Values from experiment

Experiments find that MnFe2O4 (Fd-3m, roughly) has a Curie temperature of 573 K.
Experiments find that Ce3Te4 (I-43d, from the magnetisation on cooling, on a polycrystal) has a Curie temperature of 3.7 K.
Experiments find that O4Te3U4 (I4/mmm, from magnetisation and magnetic susceptibility, on a single crystal) has a Curie temperature of 80 K.
Experiments find that MnNb4S8 (P63/mmc, by magnetometry, on a single crystal) has a Curie temperature of 104 K.
Experiments find that GdPdMg (P-62m) has a Curie temperature of 96 K.
Experiment gives Gd2Mo2O7 (Fd-3m, roughly, of the Mo moments, by Mössbauer spectroscopy and magnetic susceptibility, on a polycrystal, for Mo) a Curie temperature of 75 K.
Experiment gives Fe3Ge (Pm-3m, by magnetisation and Mössbauer measurements) a Curie temperature of 740 K.
Experiments find that Co3BO5 (Pbam) has a Curie temperature of 42 K.
Experiment gives Lu2V2O7 (Fd-3m, by low-field magnetisation measurements, on a polycrystal) a Curie temperature of 72 K.
Experiment gives USbTe (P4/nmm, by magnetisation and specific heat, on a single crystal) a Curie temperature of 125 K.
Experiment gives SmCd (Pm-3m, by magnetisation measurements, on a polycrystal) a Curie temperature of 194 K.
Experiment gives Ni (Fm-3m, roughly, by ac calorimetry, on a single crystal) a Curie temperature of 631 K.
Experiments find that HoB2 (P6/mmm, by heat capacity and resistivity, on a single crystal) has a Curie temperature of 15 K.
Experiment gives CdVO3 (Pnma) a Curie temperature of 24 K.
Experiments find that SmRh2 (Fd-3m, by magnetic measurements, on a polycrystal) has a Curie temperature of 21.3 K.
Experiments find that Ba2FeMoO6 (Fm-3m, of the Fe moments, by SQUID magnetometry, on a polycrystal, for Fe) has a Curie temperature of 308 K.